Experimental results

composition, source, unit cell
"Cu3NbSe4 (P-43m, powder)", measured, a = 5.655 Å
Ag0.668Al0.332 (P63/mmc), measured, a = 2.89 Å
"Ba3V2O8 (R-3m, powder)", measured, "a = 5.781 Å, c = 21.289 Å"
"C24H13N10 (P-1, 200 K)", measured, 10.90 Å³ per atom
"Zr5Te4 (I4/m, 293 K)", measured, "a = 10.766 Å, c = 3.842 Å, 24.74 Å³ per atom"
"Cu0.95InMn0.05Te2 (I-42d, 295 K)", measured, "a = 6.213 Å, c = 12.476 Å"
"Sr2MgSi2O7 (P-421m, 293 K)", measured, "a = 8.011 Å, c = 5.164 Å, 13.81 Å³ per atom"
AsSe (P21/c), measured, 26.63 Å³ per atom